ZrRhSi is metallic, so its band gap is 0 eV. The band gap of Ba2ZrTiO6 is 3.3 eV. What is the band gap of ZrN? It has none, as it is a metal. The accepted value for the band gap of CsCuZrS3 is 1.42 eV. ZrS2 is characterized by a band gap of 1.68 eV. What is the band gap of BaZrO3? It is 5.3 eV.